For Mo6S6Br2, the band gap is zero.

Consider caesium titanium bromide, which has a band gap of around 1.8 eV.

With a band gap of 5.93 eV, KZn2BO3Br2 is an insulator.

The conduction band of DyOBr lies 5.41 eV above its valence band.